For TlFeTe2, E_g = 0.42 eV. The accepted value for the energy gap of samarium monotelluride (SmTe) is around 0.63 eV. Consider neodymium ditelluride (NdTe2), which has an energy gap of 0.48 eV. Rubidium hexabromotellurate(IV) has an energy gap of about 2.19 eV.